CaBi4Ti4O15 has a 3.36 eV bandgap. With a bandgap of 2.0 eV, Sm2Ti2S2O5 is a semiconductor. The conduction band of Ti0.875V0.125O2 lies 2.59 eV above its valence band. The bandgap in Sr0.93La0.07TiO3 amounts to 3.15 eV.